Experimental results

MnGa4 (Im-3m): Approximate drop in molar magnetic susceptibility when all the Mn in MnGa4 is replaced by Cr (MnGa4 minus isostructural CrGa4, both reported as temperature independent); positive means CrGa4 is lower. It is a susceptibility, not an ordered moment | measured | value 5 1e-9 m3/mol